Bandgap
- MnS₂: 2.0 eV
- NbS₃ (P21/m): 0.38 eV
- GeV₄S₈ (F-43m): 0.3 eV
- Li₂In₂GeS₆: 3.45 eV